What is the bandgap of La5Cu6.33O4S7? It is about 2.0 eV.

SrTi(PO4)2 has a 3.6 eV bandgap.

LuFeO3 is a semiconductor. Its bandgap is around 2.06 eV.

Boron oxide (B2O3) is an insulator whose bandgap is 9.0 eV.